Experimental results

NdBi (Fm-3m) by measurement -> direction of the moments along [001]
PrNi2B2C (I4/mmm, of the Pr moments, by neutron diffraction, for Pr) by measurement -> direction of the moments along [110]